LaCu5 is a metal, with no bandgap.

For La4Re6O19, the bandgap is zero.

The bandgap of CuLaPbS3 is 1.5 eV.

LaPd2B2C has a bandgap of 0 eV. It is a metal.